| Crystal | Bandgap (eV) |
|---|---|
| MgTi2(PO5)2 | 3.37 |
| LaMnPO | 1.0 |
| CeOs4P12 | 0.3 |
| Te2P2O9 | 4.3 |